Reported measurements

Ba3Cu2Cl2O4 (Pmma) by measurement -> unit cell a = 6.553 Å, b = 6 Å, c = 10.563 Å, 18.88 Å³ per atom
Ba4NaB10ClO18F2 (P21/c, 296 K) by measurement -> unit cell 12.23 Å³ per atom
ZnCu (Pm-3m) by measurement -> unit cell a = 2.945 Å, 12.77 Å³ per atom
As2S3 (P21/c, powder, 298 K) by measurement -> unit cell b = 9.586 Å
ZrFe2 (Fd-3m) by measurement -> unit cell a = 7.074 Å
Ba0.8Eu0.2ZrO3 (Pm-3m, 300 K) by measurement -> unit cell a = 4.182 Å
Rb2Hg2PdCl8 (C2/m) by measurement -> unit cell b = 6.827 Å
KCO3 (P21/c) by measurement -> unit cell 14.96 Å³ per atom